Experimental results

Pb3MgNb2O9 (Pm-3m) | experimental | elastic constant C12 76 GPa
Mn2.43Fe0.47Ca0.12Al1.98Si3O12 (Ia-3d, 298 K) | experimental | elastic constant C12 110 GPa
LaF3 (P-3c1) | experimental | elastic constant C12 88 GPa
TlCdF3 (Pm-3m) | experimental | elastic constant C12 38 GPa
AgI (P63mc, 295 K) | experimental | elastic constant C12 21 GPa
LiCl (Fm-3m, 300 K) | experimental | elastic constant C12 23 GPa
Ca0.9988Sr0.0012CO3 (Pnma) | experimental | elastic constant C12 30 GPa
Nb3Sn (Pm-3n, 300 K) | experimental | elastic constant C12 112 GPa
Ni (Fm-3m) | experimental | elastic constant C12 150 GPa
Mg(OH)2 (P-3m1, brucite (CdI2-type, trigonal), 300 K) | experimental | elastic constant C12 44 GPa
TiB2 (P6/mmm, by resonant ultrasound spectroscopy, on a single crystal) | experimental | elastic constant C12 49 GPa
CdTe (F-43m, 300 K) | experimental | elastic constant C12 37 GPa